The accepted value for the band gap of PbClF is approximately 5.2 eV.

What is the band gap of Cs2HfCl6? It is about 5.6 eV.

RhSeCl's band gap is approximately 1.4 eV.

Cs4CuSb2Cl12 (Eg = 1.0 eV) is a semiconductor.